Measured properties

- NbSi2 (P6222): Poisson's ratio (measured) 0.18
- Cr3C2 (Pnma, polycrystal): Poisson's ratio (measured) 0.26
- K (Im-3m): Poisson's ratio (measured) 0.38
- Zr2.025Ni2Sn0.975 (P42/mnm, 99.1% dense, 295 K): Poisson's ratio (measured) 0.31
- Fe (Im-3m, averaged from the elastic constants by Kröner's method, at room temperature, by resonant ultrasound spectroscopy, on a single crystal): Poisson's ratio (measured) 0.29
- Cu7PS6 (P213, ceramic, low-temperature cubic argyrodite, 300 K): Poisson's ratio (measured) 0.33
- Sm2Zr2O7 (Fd-3m, powder): Poisson's ratio (measured) 0.28
- EuAgSb (P63/mmc, polycrystal): Poisson's ratio (measured) 0.24